Another example is Li4WO5, with a band gap of about 4.0 eV. The accepted value for the band gap of lithium nickel dioxide is 0.4 eV. The conduction band of CuBi2O4 lies about 1.75 eV above its valence band. Praseodymium vanadate (PrVO4) ($E_g$ = 3.06 eV) is a wide-gap material.